Measured properties

## Zn0.24Ga0.76N0.76O0.24 (P63mc, diffuse reflectance)
Experimental results
band gap: 2.78 eV

## TlPbI3 (Cmcm)
Experimental results
band gap: 2.25 eV

## BiCuSO (P4/nmm, powder, tetragonal ZrCuSiAs type, UV-Vis diffuse reflectance, 300 K)
Experimental results
band gap: 1.1 eV

## TiCoO3 (R-3, powder, diffuse reflectance)
Experimental results
band gap: 2.88 eV

## GaAs (F-43m, nanostructure, zinc blende, cathodoluminescence in SEM, 300 K)
Experimental results
band gap: 1.43 eV

## HgO (Pnma, at an unstated temperature)
Experimental results
band gap: 2.2 eV

## PbSe (Fm-3m, laser emission, 12 K)
Experimental results
band gap: 0.15 eV

## InAs0.35P0.65 (P63mc, nanostructure, wurtzite, micro-photoluminescence, 4 K)
Experimental results
band gap: 1.09 eV

## SrCuSeF (P4/nmm, film, UV-vis-NIR optical transmission)
Experimental results
band gap: 2.8 eV

## CsSnI2Br (Pm-3m, diffuse reflectance, 295 K)
Experimental results
band gap: 1.41 eV

## NiI2 (P-3m1, film, 1 layer, scanning tunnelling spectroscopy, 5 K)
Experimental results
band gap: 1.65 eV

## Ga0.2In0.8N (P63mc, photoluminescence, 10 K)
Experimental results
band gap: 0.98 eV

## NaBiMoWO8 (I41/a, optical absorption)
Experimental results
band gap: 3.24 eV

## Ti0.9688V0.0312O2 (I41/amd, diffuse reflectance, 295 K)
Experimental results
band gap: 3.22 eV

## In0.99Ga0.01As (F-43m, photoluminescence, 12 K)
Experimental results
band gap: 0.41 eV

## La4Ti3O12 (R-3, powder, diffuse reflectance)
Experimental results
band gap: 3.9 eV